Band gap
- AgSbO3 (ilmenite): 2.4 eV
- ZnFe2O4: 1.9 eV
- Sr2V2Se3O13: 2.96 eV
- La3TaO7: 4.6 eV
- Be2SiO4: 8.5 eV
- CuWO4: 2.3 eV